{"formula": "Mg(HO)2 (P-3m1, relative to aqueous MgCl₂, by NMR, for Mg)", "source": "measured", "NMR chemical shift [ppm]": 12}